| formula | value [GPa], experimental |
|---|---|
| FeAsS (P21/c): Resistance of the cell volume to hydrostatic pressure, K0 = -V dP/dV at zero pressure (positive means the volume shrinks under pressure), from a third-order Birch-Murnaghan fit to cell volumes up to 28.2 GPa with K0' = 5.2(8); uncertainty 9 GPa | 123 |
| Cd(GaS2)2 (I-4, powder, 295 K): Pressure of the transition from defect chalcopyrite to a disordered rocksalt phase on compression (uncertainty 2 GPa; begins beyond 17 GPa and is complete at 21 GPa) | 19 |
| CrB2 (P6/mmm): Approximate pressure at which the axial ratio c/a of CrB2, above 1 at ambient pressure, falls below 1, because c shrinks faster than a under compression, with no change of crystal structure | 30 |
| Rb2S (Fm-3m, powder, 295 K): Onset pressure of the second transition met on compressing initially antifluorite Rb2S at room temperature, from the intermediate anticotunnite (Pnma) phase to the hexagonal Ni2In-type (P63/mmc) phase; the change is gradual, from 2.6 to about 4.5 GPa | 2.6 |
| SiNi (P213, powder, 1153 K): Transition pressure of NiSi from the MnP-type Pnma phase (stable below) to the FeSi-type P213 phase (stable above), at 1153 K | 12.8 |
| CaC2 (I4/mmm, powder): Approximate pressure at which monoclinic C2/m CaC2 (form III) transforms into tetragonal I4/mmm CaC2 (form I) on compression; I4/mmm is the form favoured above this pressure | 1 |
| Sb (R-3m, film): Pressure at which antimony (initially R-3m) becomes body-centred cubic (Im-3m, Sb-III) under nanosecond laser shock compression, at the raised temperature of the Hugoniot; it follows intermediate phases and lies below the equilibrium transition pressure | 14.6 |
| BaO (Fm-3m, powder): Approximate pressure at which rocksalt (B1) BaO, which has no first-order Raman mode, becomes Raman-active on compression, marking its transition to the NiAs-type (B8) phase | 11 |
| Mg (P63/mmc, hcp to bcc): hcp to bcc on compression (reverse at 44 GPa) | 58 |
| CuSbS2 (Pnma, along b): Axial modulus K0b for the shortening of the b axis (3.80 A) of Pnma CuSbS2 under hydrostatic pressure up to 10.7 GPa, from a second-order Birch-Murnaghan fit (volume-like convention: linear compressibility is 1/(3 K0b)) | 76 |
| CaMn2Bi2 (P-3m1, puckered-honeycomb low-pressure phase to monoclinic chain phase): plane-to-chain structural transition, monoclinic phase above this pressure | 2.35 |
| InP (F-43m, 295 K): Pressure at which zinc-blende InP transforms to the rock-salt structure on compression at room temperature | 10.8 |